Values from experiment

In the laboratory, Ge (Fd-3m, 300 K) shows a thermal conductivity of 59.8 W/(m K). According to lab measurements, La3Ga5SiO14 (P321, along c, 300 K) has a thermal conductivity of 1.9 W/(m K). In the laboratory, GaP (F-43m, 300 K) shows a thermal conductivity of 77 W/(m K). In the laboratory, Pb0.2Sn0.8Te (Fm-3m, subtracted, 295 K) shows a thermal conductivity of 1.26 W/(m K). In the laboratory, Zr0.7Ti0.3CoSb (F-43m, 300 K) shows a thermal conductivity of 6.2 W/(m K). According to lab measurements, SnTe0.8Se0.2 (Fm-3m, subtracted, 295 K) has a thermal conductivity of 1.08 W/(m K). In the laboratory, HfCoSb (F-43m, polycrystal, 300 K) shows a thermal conductivity of 14.5 W/(m K). In the laboratory, In0.90Ga0.10N (P63mc, film, 756 nm, 295 K) shows a thermal conductivity of 8.5 W/(m K). In the laboratory, KCdSb (P4/nmm, polycrystal, subtracted, 300 K) shows a thermal conductivity of 0.82 W/(m K). According to lab measurements, InSiTe3 (P-3, polycrystal, 95% dense, 295 K) has a thermal conductivity of 0.75 W/(m K). In the laboratory, Ca4.9Nd0.1P3O12F (P63/m, along c, 295 K) shows a thermal conductivity of 2.2 W/(m K). According to lab measurements, PbS (Fm-3m, polycrystal, subtracted, 300 K) has a thermal conductivity of 2.12 W/(m K). In the laboratory, BaWO4 (I41/a, along c, at 323 K, by the laser flash method, on a single crystal) shows a thermal conductivity of 2.26 W/(m K). In the laboratory, ZnSe (F-43m, 300 K) shows a thermal conductivity of 19 W/(m K). In the laboratory, Hf3Mn(CuS4)2 (Fd-3m, 298 K) shows a thermal conductivity of 1.15 W/(m K). According to lab measurements, In0.56Ga0.44N (P63mc, film, 398 nm, 295 K) has a thermal conductivity of 2.5 W/(m K). According to lab measurements, Bi2Te2Se (R-3m, in the basal plane, subtracted, 300 K) has a thermal conductivity of 1.35 W/(m K). According to lab measurements, B4C (R-3m, polycrystal, 298 K) has a thermal conductivity of 29.6 W/(m K). According to lab measurements, Pb0.4Sn0.6Se0.4Te0.6 (Fm-3m, subtracted, 295 K) has a thermal conductivity of 0.57 W/(m K). In the laboratory, ErPO4 (I41/amd, polycrystal, 98% dense, 293 K) shows a thermal conductivity of 12.01 W/(m K). In the laboratory, Ge0.915Sn0.085 (Fd-3m, 770 nm, 295 K) shows a thermal conductivity of 10 W/(m K). In the laboratory, CoSb3 (Im-3, subtracted, 295 K) shows a thermal conductivity of 9.5 W/(m K). According to lab measurements, Pb0.9Sn0.1Te0.8Se0.2 (Fm-3m, subtracted, 295 K) has a thermal conductivity of 0.75 W/(m K). According to lab measurements, BaSnO3 (Pm-3m, polycrystal, 95% dense, 295 K) has a thermal conductivity of 9.7 W/(m K). In the laboratory, BeAl1.977Cr0.023O4 (Pnma, 300 K) shows a thermal conductivity of 28.2 W/(m K). In the laboratory, BaWO4 (I41/a, along c, 323.15 K) shows a thermal conductivity of 2.256 W/(m K). According to lab measurements, BaWO4 (I41/a, in the basal plane, at 323 K, by the laser flash method, on a single crystal) has a thermal conductivity of 2.32 W/(m K). In the laboratory, ZnWO4 (P2/c, along b, 300 K) shows a thermal conductivity of 3.17 W/(m K). According to lab measurements, AgGaSe2 (I-42d, 295 K) has a thermal conductivity of 1 W/(m K). In the laboratory, Pb0.9Sn0.1Te0.9Se0.1 (Fm-3m, subtracted, 295 K) shows a thermal conductivity of 0.94 W/(m K). In the laboratory, BN (P63/mmc, in the basal plane, 295 K) shows a thermal conductivity of 420 W/(m K). In the laboratory, CuInTe2 (I-42d, subtracted, 300 K) shows a thermal conductivity of 5.9 W/(m K).